MoGe2 is a metallic conductor, and has no band gap. For CeFe2Ge2, the band gap is zero. The band gap of CeCu2Ge2 is 0 eV, as it is metallic. TaIrGe is known to have a band gap of approximately 1.64 eV. What is the band gap of SrGeO3 (Pm-3m)? It is around 2.7 eV. The accepted value for the band gap of Tl2GeSe3 is about 1.7 eV.